Band gap
- BaTi₂O₅: 3.4 eV
- SrLa₄Ti₄O₁₅: 3.82 eV